Li2CuMo2O8 has a forbidden gap of about 1.54 eV. The forbidden gap of potassium calcium niobate (KCa2Nb3O10) (3.5 eV) is narrower than that of aluminium orthophosphate (AlPO4) (8.1 eV). Lanthanum scandium oxide is characterized by a forbidden gap of 6.0 eV. Cu6Si6O18 and Li0.062Ni0.938O have forbidden gaps of 3.52 and 3.89 eV, respectively.